## BaZrO3 (Pm-3m, powder, cubic perovskite, 298 K)
Measured results
standard entropy: 124.7 J/(mol K)

## NaF (Fm-3m, 298.15 K)
Measured results
standard entropy: 51.1 J/(mol K)

## MnTe2 (Pa-3, powder, 298 K)
Measured results
standard entropy: 142.9 J/(mol K)

## Sm2O3 (C2/m, 298 K)
Measured results
standard entropy: 151.1 J/(mol K)

## AlPO4 (P3221, 298.15 K)
Measured results
standard entropy: 90.78 J/(mol K)

## U (Cmcm, 298.15 K)
Measured results
standard entropy: 50.2 J/(mol K)

## Sr5Nb4O15 (P-3c1, 298 K)
Measured results
standard entropy: 524.4 J/(mol K)

## VTe2 (C2/m, 298.15 K)
Measured results
standard entropy: 113.5 J/(mol K)

## WO3 (P21/c, 298.15 K)
Measured results
standard entropy: 75.92 J/(mol K)

## NiCO3 (R-3c, 298.15 K)
Measured results
standard entropy: 85.4 J/(mol K)

## Zr0.3333Cr0.6667 (P63/mmc, 298 K)
Measured results
standard entropy: 28.46 J/(mol K)

## ZnSO4 (Pnma, 298.15 K)
Measured results
standard entropy: 110.5 J/(mol K)

## Cu0.75Au0.25 (Pm-3m, 298.15 K)
Measured results
standard entropy: 37.15 J/(mol K)

## Ba (Im-3m, 298.15 K)
Measured results
standard entropy: 62.5 J/(mol K)

## Rb (Im-3m, 298.15 K)
Measured results
standard entropy: 76.8 J/(mol K)

## CrF3 (R-3c, 298.15 K)
Measured results
standard entropy: 93.92 J/(mol K)

## AlHO2 (Cmc21, 298.15 K)
Measured results
standard entropy: 37.19 J/(mol K)

## UO2 (Fm-3m, 298.15 K)
Measured results
standard entropy: 77.01 J/(mol K)

## Cr (Im-3m, 298.15 K)
Measured results
standard entropy: 23.8 J/(mol K)

## AlH3 (R-3c, 298.15 K)
Measured results
standard entropy: 30.62 J/(mol K)

## EuCl3 (P63/m, 298.15 K)
Measured results
standard entropy: 144.1 J/(mol K)

## Ag8GeTe6 (F-43m, 298 K)
Measured results
standard entropy: 726 J/(mol K)

## MnTe2 (Pa-3, 298.15 K)
Measured results
standard entropy: 145 J/(mol K)

## Cu8GeS6 (Pmn21, 298 K)
Measured results
standard entropy: 515.4 J/(mol K)